YPd2B2C is a metal, with no bandgap.

For Y3Ir, the bandgap is zero.

The bandgap of BiYWO6 is about 2.71 eV.

Y2C3 is a metallic conductor, and has no bandgap.

For YNi2B2C, the bandgap is zero.

The valence and conduction bands of Y3GaS6 are separated by 2.88 eV.